Some typical values of the band gap are 3.26 eV for Hg3Bi2S2Cl8, 2.23 eV for NaAsS2, 1.8 eV for Tl3AsS4 and 3.6 eV for Li4CdGe2S7.